Experimental results

Task: give the experimental result for Tl (P63/mmc).
Answer: Young's modulus 15 GPa

Q: What Young's modulus has been measured for Ag3Sn (Pmmn)?
A: 79 GPa.

Task: give the experimental result for Co3O4 (Fd-3m, polycrystal, 295 K).
Answer: Young's modulus 219 GPa

Task: give the experimental result for LiCoPO4 (Pnma, polycrystal, 98% dense).
Answer: Young's modulus 106 GPa

Q: What Young's modulus has been measured for SiC1.017B0.015 (P63mc, 6-layer polytype, 98% dense, 293 K)?
A: 415 GPa.

Task: give the experimental result for ZrNi5 (F-43m, polycrystal).
Answer: Young's modulus 250 GPa

Q: What Young's modulus has been measured for TaCrO4 (P42/mnm)?
A: 268 GPa.

Task: give the experimental result for Ti0.953Sn0.021Mo0.026 (P63/mmc, hexagonal alpha' martensite, 300 K).
Answer: Young's modulus 93 GPa

Q: What Young's modulus has been measured for TiC0.40N0.60 (Fm-3m, ceramic, rocksalt (B1), 296 K)?
A: 473 GPa.

Q: What Young's modulus has been measured for ScB2 (P6/mmm)?
A: 480 GPa.

Task: give the experimental result for Y0.98Ca0.02CrO3 (Pnma, 295 K).
Answer: Young's modulus 260 GPa

Q: What Young's modulus has been measured for Pr (P63/mmc, 4-layer polytype)?
A: 38 GPa.

Q: What Young's modulus has been measured for Hf0.35Al0.65B2.28 (P6/mmm, film)?
A: 397 GPa.

Task: give the experimental result for Ti3GeC2 (P63/mmc, 300 K).
Answer: Young's modulus 340 GPa

Q: What Young's modulus has been measured for HfB2 (P6/mmm, polycrystal, 97.2% dense)?
A: 581 GPa.